The gap of As0.72P0.28 (0.17 eV) is narrower than that of rhodium diarsenide (RhAs2) (1.15 eV).